compound, source, unit cell
"PdTe (P63/mmc, powder, NiAs-type hexagonal)", experimental, "a = 4.15 Å, c = 5.67 Å"
Pd0.7282Au0.2718 (Fm-3m), experimental, a = 3.94 Å
"FeGa3 (P42/mnm, powder, 1.5 K)", experimental, "a = 6.25 Å, c = 6.55 Å"
Ca3ZrSi2O9 (P21/c), experimental, 13.0 Å³ per atom
"La2BiO2 (I4/mmm, powder)", experimental, c = 13.99 Å
AlCuO2 (P63/mmc), experimental, "a = 2.86 Å, c = 11.31 Å"
BeH4NF3 (Pc), experimental, 9.5 Å³ per atom
KCuO (I-4m2), experimental, "a = 9.35 Å, c = 5.44 Å, 19.8 Å³ per atom"
"Sr2GaTaO6 (I4/m, powder)", experimental, c = 7.9 Å
Nd(BO2)3 (C2/c), experimental, c = 6.37 Å
"Na2CaP2H16S6O8 (C2/c, 223 K)", experimental, 12.4 Å³ per atom
BaAu2Sb2 (P21/m), experimental, c = 11.1 Å